Laboratory data

Al2CdS4 (Fd-3m): Mixing limit of the spinel phase: largest Cd fraction x at which vapour-grown Zn1-xCdxAl2S4 crystals are cubic spinel (spinel for x = 0 to 0.2, miscibility gap from 0.2 to 0.8, defect chalcopyrite rather than spinel for x = 0.8 to 1) by measurement -> value 0.2 Cd fraction x